LaNb3O9 is characterized by a band gap of approximately 3.22 eV.

LaAuSb2 has a band gap of 0 eV. It is a metal.